Take the band gap of Cd12Ge17B8O58 to be 4.27 eV.

The band gap of NdFeO3 (2.06 eV) is narrower than that of SbO2 (3.26 eV).

With a band gap of approximately 2.53 eV, C5H6IN3O2 is a semiconductor.